Ca2CdTeO6
Band gap: 3.9 eV

ZnSe0.5Te0.5
Band gap: 2.3 eV

K2ZnTe2
Band gap: 3.0 eV

Pb0.94Sn0.06Se0.94Te0.06
Band gap: 0.16 eV

NaTePO5
Band gap: 3.83 eV

Te2V2O9
Band gap: 2.0 eV